Eu(CdSb)2
Band gap: 0.52 eV

La2CuSbS5
Band gap: 2.06 eV